Reported measurements

## AlFe (Pm-3m): Migration enthalpy (barrier to motion, not formation energy) of thermal vacancies in Fe-rich B2 FeAl (Fe55Al45), +/- 0.2 eV, from the rate at which the vacancy concentration equilibrates
Measured results
value: 1.5 eV